The band gap of bismuth manganite (0.9 eV) is narrower than that of Bi4B2O9 (3.02 eV).

The band gap of cesium nonachlorodibismuthate (3.28 eV) is narrower than that of Bi(BO2)3 (4.55 eV).

The valence and conduction bands of Mg3Sb1.4Bi0.6 are separated by around 0.27 eV.

It takes 2.69 eV to lift an electron across the band gap of ZnBi12O20.